The forbidden gap of Mg3N2 (2.8 eV) is narrower than that of AgCNO (4.0 eV). The valence and conduction bands of Cu3N are separated by approximately 1.75 eV. The conduction band of SrTiN2 lies approximately 1.63 eV above its valence band.